{"formula": "In10Pb6S21 (C2/m)", "source": "measured", "unit cell": "22.65 Å³ per atom"}
{"formula": "LiZnFeF6 (P42/mnm)", "source": "measured", "unit cell": "a = 4.671 Å"}
{"formula": "MgMn6Ge6 (P6/mmm, powder)", "source": "measured", "unit cell": "a = 5.203 Å, c = 8.091 Å"}
{"formula": "Ba5Al2In2IrClO13 (P63/mmc)", "source": "measured", "unit cell": "a = 5.86 Å, c = 25.101 Å, 15.55 Å³ per atom"}
{"formula": "RbWF6 (R-3, powder)", "source": "measured", "unit cell": "a = 7.72 Å"}
{"formula": "Ba2CoO4 (P21/c, monoclinic, P21/n setting, 5 K)", "source": "measured", "unit cell": "a = 5.884 Å, b = 7.54 Å, c = 10.343 Å"}
{"formula": "Si3H9N (P-1)", "source": "measured", "unit cell": "12.51 Å³ per atom"}
{"formula": "InSb (F-43m)", "source": "measured", "unit cell": "a = 6.487 Å, 34.12 Å³ per atom"}
{"formula": "Tl0.75Cu0.25Ba2Ca3Cu4O11 (P4/mmm, ceramic, tetragonal 1234 layered cuprate)", "source": "measured", "unit cell": "a = 3.848 Å, c = 19.08 Å"}
{"formula": "RbVOF3 (Pbam, 173 K)", "source": "measured", "unit cell": "a = 6.76 Å, b = 14.8 Å, c = 3.884 Å"}
{"formula": "U3Sb4Co3 (I-43d)", "source": "measured", "unit cell": "a = 9.284 Å"}
{"formula": "Co3V2O8 (Cmce, powder, 14 K)", "source": "measured", "unit cell": "a = 6.026 Å, b = 11.484 Å, c = 8.297 Å"}
{"formula": "Cu0.272Ag0.728I (F-43m)", "source": "measured", "unit cell": "a = 6.383 Å"}
{"formula": "LaFe2BiO6 (Pnma, 300 K)", "source": "measured", "unit cell": "a = 5.575 Å, b = 7.865 Å, c = 5.555 Å"}
{"formula": "RbAuF4 (I4/mcm)", "source": "measured", "unit cell": "a = 6.182 Å, c = 11.91 Å"}
{"formula": "TmCuZnAs2 (P-3m1)", "source": "measured", "unit cell": "a = 4.077 Å, c = 6.648 Å"}